Ag2S (monoclinic)
Band gap: 1.0 eV

Cu2GeS3
Band gap: 1.59 eV